CaAs₃ ($E_g$ = 0.17 eV) is a narrow-gap material. With a band gap of 1.06 eV, germanium diarsenide is a semiconductor. Another example is AgAsSe₂, with a band gap of 0.9 eV. CuPbAsS₃'s band gap is 1.33 eV. Take the band gap of B₁₂As₂ to be 3.47 eV. For Pb₁₉As₂₆S₅₈, $E_g$ = 1.59 eV.